Table 8. Band-gap energy of some solids
Material	$E_g$ (eV)
SnCl2	3.9
Sb4Cl2O5	3.4
Cd2P3Cl	1.87
Hg4BiSe2Cl5	2.53